Reported measurements

KCeS2 (R-3m, in the basal plane): In-plane (ab) ESR g factor of the Ce3+ ground doublet when La replaces 95% of the Ce in KCeS2 (the dilute limit: isostructural KLaS2 with 5% Ce). It is higher than the 1.65 measured in pure KCeS2; the saturated moment per Ce is g/2 Bohr magnetons | lab-measured | value 1.745 dimensionless (g factor)